formula, source, value [K per mol% Nd]
"LaGaO3 (R-3c): Rise of the first-order orthorhombic (Pbnm) to rhombohedral (R-3c) transition temperature of LaGaO3 per mol% of La replaced by Nd, linear from 150 degC in the undoped crystal; positive means Nd destabilises the rhombohedral phase relative to the orthorhombic one", experimental, 20.5